| Compound | Eg (eV) |
|---|---|
| In1.6Ga0.4HgSe4 | 1.69 |
| Cu₃Cd₂In₃S₈ | 1.43 |
| In | 0 |
| Hg₅In₂Te₈ | 0.7 |